Band gap
- LaOCuSe: 2.8 eV
- LaIrSi: 0 eV
- CaLa4Ti4O15: 3.79 eV
- La4Bi3: 0 eV